Hf₃Co(CuS₄)₂ is a narrow-gap material. Its band gap is around 0.22 eV. For Ag₅P(S₂Cl)₂, the band gap is about 2.71 eV.